Experiment gives CsMnC3N3 (Fm-3m, 293 K) a unit cell of a = 10.606 Å, 18.64 Å³ per atom. Experiments find that Y1.418Lu0.464Yb0.118O3 (Ia-3) has a unit cell of a = 10.538 Å. Experiment gives TmN (Fm-3m) a unit cell of a = 4.809 Å, 13.90 Å³ per atom. Experiment gives Ti0.96V0.21Cr1.83 (Fd-3m) a unit cell of a = 6.948 Å. Experiments find that La(BO2)3 (C2/c) has a unit cell of b = 8.172 Å. Experiments find that H9C5SN5O (P21/c, 150 K) has a unit cell of 9.98 Å³ per atom. Experiments find that YMnO3 (P63cm, powder, hexagonal, 300 K) has a unit cell of a = 6.149 Å, c = 11.363 Å. Experiments find that K2AgI3 (Pnma) has a unit cell of a = 10.01 Å, b = 4.78 Å, c = 19.32 Å, 38.52 Å³ per atom.